| Compound | Band gap (eV) |
|---|---|
| Hf₂Se₃S | 1.35 |
| HfNb | 0 |